Experimental results

Ca3TaGa3Si2O14 (P321, in the basal plane, 296 K) | measured | static permittivity 15.31
CaNdGa3O7 (P-421m, along c, 295 K) | measured | static permittivity 10.9
Mg0.35Zn0.65O (P63mc, along c) | measured | static permittivity 9.5
MgAl2O4 (Fd-3m, spinel, 0.03 K) | measured | static permittivity 8.25
LiTaO3 (R3c, in the basal plane, 296 K) | measured | static permittivity 52.8